| Material | Forbidden gap (eV) |
|---|---|
| LiCu₃TiSe₄ | 1.86 |
| Bi₁₂TiO₂₀ | 3.1 |
| BaTiS₃ | 0.3 |
| Ti0.2Ta0.8S2 | 0 |
| IrTi | 0 |
| La₅Ti₂AgS₅O₇ | 2.2 |